Ba0.4Sr0.6Nb2O6
Band gap: 3.35 eV

Ce4Se3O4
Band gap: 1.69 eV

BaZr0.84Fe0.16O3
Band gap: 3.0 eV

SrMnGe2O6
Band gap: 3.39 eV

Bi2O2(OH)(NO3)
Band gap: 3.24 eV

Cd2Os2O7
Band gap: 0.08 eV